Nb3Tl is a metal, with no forbidden gap. Take the forbidden gap of AgTlTe2 to be approximately 0.6 eV. TlSbP2Se6 is a semiconductor with a forbidden gap of about 1.68 eV. Take the forbidden gap of TlGaSnSe4 to be around 1.95 eV. UTl3 is metallic, so its forbidden gap is 0 eV. $E_g$(thallous iodide (TlI)) = 2.8 eV.